TlMoPO6 (Fddd) | experimental | unit cell a = 10.85 Å, b = 12.45 Å, c = 15.87 Å, 14.9 Å³ per atom
SrH18O10 (P4/ncc, 20 K) | experimental | unit cell a = 8.98 Å, c = 11.52 Å, 8.0 Å³ per atom
Na3Hg2 (P42/mnm) | experimental | unit cell a = 8.52 Å, c = 7.8 Å, 28.3 Å³ per atom
K7SrGd2B15O30 (R32, 296 K) | experimental | unit cell a = 13.15 Å, c = 15.42 Å, 14.0 Å³ per atom
La3Pt4Zn4 (Immm) | experimental | unit cell a = 14.4 Å, b = 7.48 Å, c = 4.16 Å
Mg2B2O5 (P-1, 296 K) | experimental | unit cell 9.5 Å³ per atom
Zn0.855Mg0.145O (P63mc) | experimental | unit cell a = 3.25 Å, c = 5.19 Å
SmTiTaO6 (Pnma) | experimental | unit cell a = 10.97 Å, b = 7.5 Å, c = 5.3 Å
Nd2Be2SiO7 (P-421m, powder, 295 K) | experimental | unit cell c = 4.86 Å
Ti0.25Zr0.25Hf0.25Sn0.25O2 (Pbcn, alpha-PbO2 type, orthorhombic, cation disordered, Pbcn setting) | experimental | unit cell a = 4.82 Å, b = 5.62 Å, c = 5.12 Å
CaIn4Ni (Cmcm) | experimental | unit cell a = 4.4 Å, b = 16.55 Å, c = 7.29 Å, 22.1 Å³ per atom
Y4In20Ni11 (C2/m) | experimental | unit cell 18.9 Å³ per atom